Values from experiment

MgSn(OH)6 (Pn-3, powder, cubic perovskite-type hydroxide, UV-Vis diffuse reflectance, 300 K) | experimental | band gap 4.09 eV
CdP2 (P43212, 293 K) | experimental | band gap 2.02 eV
Sr1.98Ca0.02NiWO6 (I4/m, diffuse reflectance) | experimental | band gap 3.11 eV
NiO (Fm-3m, rocksalt (cubic)) | experimental | band gap 4.0 eV